lithium nickel dioxide (LiNiO2)
Band gap: 0.4 eV

Ti0.95Sb0.05O2
Band gap: 3.1 eV

Ge(SeO3)2
Band gap: 5.27 eV

Cd3Se3O10
Band gap: 4.39 eV

ScV0.2P0.8O4
Band gap: 4.18 eV

PbSbO2Br
Band gap: 2.67 eV